composition	unit cell (lab-measured)
Ag2Au3 (Fm-3m)	a = 4.091 Å